Laboratory data

[measured] Sn2SeS (Pnma, 1.1e+17 carriers per cm³, Hall, 295 K): hole mobility = 0.44 cm²/(V s)
[measured] Cu2SnS3 (Cc, film, 8e+17 carriers per cm³, Hall, 295 K): hole mobility = 8.2 cm²/(V s)
[measured] CuCrSe2 (R3m, polycrystal, 2e+20 carriers per cm³, Hall, 323 K): hole mobility = 26 cm²/(V s)
[measured] PbSnSeTe (Fm-3m, 6.6e+19 carriers per cm³, Hall, 295 K): hole mobility = 156 cm²/(V s)